Ho2S3 (Pnma, powder) was studied experimentally, and its unit cell equals a = 10.57 Å, b = 3.84 Å, c = 10.41 Å.
As measured, B5H9 (I4mm) is found to have a unit cell of a = 7.16 Å, c = 5.38 Å, 9.9 Å³ per atom.
As measured, Zr9S2 (I41/amd) is found to have a unit cell of a = 9.75 Å, c = 19.22 Å, 20.8 Å³ per atom.
As measured, Pr2CBr (P63/mmc, 293 K) is found to have a unit cell of a = 3.81 Å, c = 14.78 Å.
As measured, LaCoO3 (R-3c, powder, 295 K) is found to have a unit cell of a = 5.44 Å, c = 13.09 Å.
As measured, LaInAu (P-62m) is found to have a unit cell of a = 7.73 Å, c = 4.32 Å, 24.8 Å³ per atom.
As measured, ZrB2 (P6/mmm) is found to have a unit cell of a = 3.17 Å, c = 3.52 Å, 10.2 Å³ per atom.
As measured, HoPo (Fm-3m) is found to have a unit cell of a = 6.2 Å, 29.8 Å³ per atom.
YbTiTaO6 (Pbcn) was studied experimentally, and its unit cell equals a = 14.54 Å, b = 5.5 Å, c = 5.13 Å.
As measured, SrV2Ni2O8 (I41cd) is found to have a unit cell of a = 12.16 Å, c = 8.32 Å, 11.8 Å³ per atom.
SrFe1.6Co0.4As2 (I4/mmm, tetragonal ThCr2Si2-type (122)) was studied experimentally, and its unit cell equals a = 3.92 Å, c = 12.33 Å.
Mn0.8Co0.2Sb2O4 (P42/mbc, 300 K) was studied experimentally, and its unit cell equals a = 8.66 Å, c = 5.98 Å.
As measured, C9H7N7 (Pc, 153 K) is found to have a unit cell of 9.9 Å³ per atom.
As measured, Cs2UNb6Cl15O3 (P-31c) is found to have a unit cell of a = 9.21 Å, c = 17.09 Å, 23.2 Å³ per atom.
BaRuO3 (R-3m) was studied experimentally, and its unit cell equals a = 5.76 Å, c = 21.62 Å, 13.8 Å³ per atom.
As measured, MgAl4O7 (Fd-3m) is found to have a unit cell of a = 8.02 Å.